Task: give the experimental result for Cs4PbBr6 (R-3c, film).
Answer: highest zone-centre phonon 126 cm⁻¹

Task: give the experimental result for Co4Ta2O9 (P-3c1, polycrystal, 295 K).
Answer: highest zone-centre phonon 799 cm⁻¹

Q: What highest zone-centre phonon has been measured for HgWO4 (C2/c, powder)?
A: 924 cm⁻¹.

Task: give the experimental result for Bi2TeO5 (Aem2, nanostructure, 20 nm).
Answer: highest zone-centre phonon 762 cm⁻¹

Q: What highest zone-centre phonon has been measured for BaGd2NiO5 (Immm, 300 K)?
A: 739 cm⁻¹.

Q: What highest zone-centre phonon has been measured for C3H10Cl2N2O4 (P-1)?
A: 3340 cm⁻¹.

Q: What highest zone-centre phonon has been measured for MnPS3 (C2/m, monoclinic layered, 300 K)?
A: 580 cm⁻¹.

Task: give the experimental result for Ge0.92Sn0.08 (Fd-3m, 300 K).
Answer: highest zone-centre phonon 295 cm⁻¹

Task: give the experimental result for NaO2 (Pnnm).
Answer: highest zone-centre phonon 1160 cm⁻¹

Q: What highest zone-centre phonon has been measured for MnTe2 (Pa-3)?
A: 183 cm⁻¹.

Q: What highest zone-centre phonon has been measured for VPbO3 (P4mm)?
A: 874 cm⁻¹.

Task: give the experimental result for GaAs0.52P0.48 (F-43m, 300 K).
Answer: highest zone-centre phonon 349 cm⁻¹